For trilithium tantalate, Eg = 4.65 eV.

The conduction band of BiGaTeO6 lies approximately 3.49 eV above its valence band.

Tetravanadium heptoxide is a narrow-gap material whose energy gap is 0.15 eV.

With an energy gap of approximately 2.13 eV, BaV2SeO8 is a semiconductor.